Measured properties

Task: give the experimental result for SbSI (Pnma, powder, room-temperature diffuse reflectance).
Answer: band gap 1.9 eV

Task: give the experimental result for Al3.08In0.92SbAs3 (F-43m, ellipsometry).
Answer: band gap 1.68 eV

Task: give the experimental result for Sn0.945Sb0.055O2 (P42/mnm, film, 31.3 nm, (101) face, XPS valence-band edge).
Answer: band gap 3.44 eV

Q: What band gap has been measured for MnAs3H4S6N (R3, optical absorption edge)?
A: 2.08 eV.